Laboratory data

- U(SiPd)2 (I4/mmm, 5 K): Ordered U moment of the commensurate antiferromagnetic phase, q = (0,0,1), at 5 K under in-plane uniaxial (not biaxial) compressive stress of up to 0.8 GPa along [010]; unchanged from its zero-stress value of 2.2(1) muB/U: value (lab-measured) 2.2 muB/U